NbRh has a bandgap of 0 eV. It is a metal.

What is the bandgap of Ba0.5Sr0.5Nb2O6? It is about 3.4 eV.

NbPS is metallic, so its bandgap is 0 eV.

Ca2Nb2O7 has a bandgap of approximately 4.3 eV.

Pb3Nb2O8 is a semiconductor with a bandgap of about 2.72 eV.

Nb3Al is a metal (E_g = 0 eV).